Values from experiment

composition, source, unit cell
"LiCuVO4 (Imma, orthorhombic, Imma setting)", experimental, "a = 5.662 Å, c = 8.758 Å"
TlCu2Te2 (I4/mmm), experimental, c = 15.21 Å